Chromic anhydride (CrO₃) is a semiconductor with a band gap of approximately 2.0 eV. CrBe₁₂ is metallic, so its band gap is 0 eV. Sr₂CrNbO₆ has a 2.36 eV band gap. Chromium silicon telluride has a 0.4 eV band gap. What is the band gap of Cr₃Ru? It has none, as it is a metal. BaCr₂As₂ is a metallic conductor, and has no band gap. Cr₃B₂ is metallic, so its band gap is 0 eV. The accepted value for the band gap of CuSnCrS₄ is 0.9 eV. CuCr₂Se₄ has no band gap: it is a metal. Chromium monosilicide (CrSi) is a metallic conductor, and has no band gap.